| formula | unit cell, measured |
|---|---|
| Li6FeCl8 (Fm-3m, powder) | a = 10.311 Å |
| ZrRu (Pm-3m) | a = 3.25 Å, 17.16 Å³ per atom |